Measured properties

When LaFe4Cu3O12 (Im-3, of the Fe moments, together with a charge transfer between Cu and Fe, for Fe) is measured, the Néel temperature is 393 K.
Researchers measured CaMn2Bi2 (P-3m1, by magnetic susceptibility and heat capacity, on a single crystal) and found that its Néel temperature is 150 K.
When Fe2O3 (R-3c) is measured, the Néel temperature is 955 K.
Researchers measured NaFe3H6S2O14 (R-3m, the upper of two transitions) and found that its Néel temperature is 62 K.
Researchers measured Ca3MnZnO6 (R-3c, by susceptibility and heat capacity, on a polycrystal) and found that its Néel temperature is 25 K.
When Fe2PO5 (Pnma) is measured, the Néel temperature is 250 K.
When GdAl3Pd2 (P6/mmm, by specific heat measurements) is measured, the Néel temperature is 16.8 K.
Researchers measured Cu2MnSiS4 (Pmn21, of the Mn moments, from the magnetic susceptibility, on a polycrystal, for Mn) and found that its Néel temperature is 8 K.
When UIn3 (Pm-3m, by magnetic susceptibility, on a single crystal) is measured, the Néel temperature is 88 K.
When UN (Fm-3m, roughly) is measured, the Néel temperature is 53 K.
Researchers measured GdCu (Pm-3m) and found that its Néel temperature is 150 K.
Researchers measured CeB6 (Pm-3m, from a phase with antiferroquadrupolar order) and found that its Néel temperature is 2.3 K.
Researchers measured NpSi2Ru2 (I4/mmm, of the Np moments, by Mössbauer spectroscopy and neutron diffraction, on powders and a single crystal, for Np) and found that its Néel temperature is 27.5 K.
Researchers measured TmMn6Ge6 (P6/mmm, of the Mn moments, for Mn) and found that its Néel temperature is 482 K.
Researchers measured Sr2CoClO3 (P4/nmm, by neutron diffraction, on a powder) and found that its Néel temperature is 330 K.
Researchers measured CoO6OsSr2 (I4/m, from the heat capacity) and found that its Néel temperature is 108 K.
When EuGe (Cmcm) is measured, the Néel temperature is 20 K.
Researchers measured ZnMn2O4 (I41/amd, for two-dimensional order, by neutron diffraction, on a single crystal) and found that its Néel temperature is 64.5 K.
Researchers measured BaMnO3 (R-3m, roughly, from the magnetisation, on a polycrystal) and found that its Néel temperature is 230 K.
When GdFeAsO (P4/nmm, roughly, of the Fe moments, by electrical resistivity, on a polycrystal, for Fe) is measured, the Néel temperature is 130 K.
Researchers measured Mn4P2U (P42/mnm, of the Mn moments, by magnetic susceptibility, for Mn) and found that its Néel temperature is 123 K.
When DySiPt (Pnma) is measured, the Néel temperature is 8.2 K.
Researchers measured MnB2 (P6/mmm) and found that its Néel temperature is 760 K.
When Ba2MnS3 (Pnma, the upper of two magnetic transitions, from susceptibility and heat capacity, on a single crystal) is measured, the Néel temperature is 21.1 K.